Experimental results

By experiment, one obtains for EuAuAs (P63/mmc, 295 K) a heat capacity of 73.11 J/(mol K).